Ca0.98Mg0.02TiO3 possesses a band gap of 3.44 eV.

Li2Ti6O13's band gap is 3.52 eV.

Take the band gap of YVSe2O8 to be about 2.7 eV.

CuFeO2 is known to have a band gap of around 1.5 eV.